LaNiSi has no band gap: it is a metal. La3AsS5Br2 (E_g = 2.83 eV) is a semiconductor. La2NiO4 is a wide-gap material with a band gap of approximately 4.0 eV. How wide is the band gap in lanthanum tungsten nitride? It's 1.2 eV. La2Co2Se2O3 (E_g = 1.4 eV) is a semiconductor. LaOs2 is a metal (E_g = 0 eV). LaNi2Cu3 has no band gap: it is a metal. For LaMg2, the band gap is zero. E_g(LiLa3GeS7) = 3.02 eV. The valence and conduction bands of La2SnSe5 are separated by around 1.65 eV.